What is the band gap of RbEuAsS3? It is approximately 2.0 eV.

Sodium tetrathiovanadate has a band gap of 2.1 eV.

CdMo6S8 is a metal (E_g = 0 eV).

Iridium disulfide (IrS2)'s band gap is 0.9 eV.